compound	value (experimental) [1e-4 1/GPa]
NbB2 (P6/mmm, powder): Pressure slope of the axial ratio, d(c/a)/dP, of Nb-deficient Nb0.93B2 up to about 30 GPa; negative means c/a falls under compression	-2.2